Some typical values of the energy gap are 0 eV for BiPdTe, 0 eV for Ta₄Pd₃Te₁₆, 0.09 eV for TmSbPd and 0 eV for Pd₁₆S₇.